Measured properties

## Cd5Au3 (I4/mcm)
Experimental results
unit cell: a = 10.728 Å, c = 5.352 Å, 19.25 Å³ per atom

## Gd0.68Yb0.1Er0.02Sc0.2VO4 (I41/amd, nanostructure)
Experimental results
unit cell: a = 7.141 Å, c = 6.312 Å